With a band gap of around 2.44 eV, Tb₄GaSbS₉ is a semiconductor.

IGZO possesses a band gap of approximately 3.5 eV.

Zn0.9Ga0.1N0.1O0.9 is a semiconductor. Its band gap is around 2.82 eV.

Another example is CdGa₄Sb₄Te, with a band gap of 0.8 eV.

Nb₅Ga₃ has no band gap: it is a metal.

The conduction band of Ga₂GeSnSe₆ lies around 1.98 eV above its valence band.

$E_g$(In₃GaAs₄) = 0.57 eV.

Cu0.88Ga0.815Ge0.17S2 is characterized by a band gap of approximately 2.15 eV.

Lu₂CoGa₈ is a metallic conductor, and has no band gap.

How wide is the band gap in Ga2.5As1.5Se1.5? It's around 1.6 eV.